Laboratory data

| composition | electron mobility [cm²/(V s)], measured |
|---|---|
| Bi2S3 (Pnma, polycrystal, 2.5e+19 carriers per cm³, Hall, 295 K) | 60.4 |
| Ga2O3 (C2/m, 1e+17 carriers per cm³, 295 K) | 153 |
| Zn0.12Cd0.88S (P63mc, 4e+16 carriers per cm³, Hall, 300 K) | 255 |
| C (Fd-3m, drift, 295 K) | 2750 |
| Zn(SbO3)2 (P42/mnm, 5.3e+17 carriers per cm³, Hall, 295 K) | 34.7 |
| GaSb (F-43m, Hall, 295 K) | 7600 |
| VFe0.95Sb (F-43m, 1.1e+20 carriers per cm³, Hall, 300 K) | 46 |
| Mg(GaO2)2 (Fd-3m, Hall, 295 K) | 7 |
| Cu4Sn7S16 (R-3m, polycrystal, 99% dense, 4.1e+18 carriers per cm³, Hall, 300 K) | 34 |
| SiC (P63mc, 4-layer polytype, 300 K) | 900 |
| InAs0.81P0.19 (F-43m, Hall, 295 K) | 9500 |
| ZnGa2O4 (Fd-3m, 3.3e+19 carriers per cm³, Hall, 295 K) | 55 |
| InAs (F-43m, 295 K) | 33000 |
| Nb0.85CoSb (F-43m, 4.9e+21 carriers per cm³, Hall, 295 K) | 4.2 |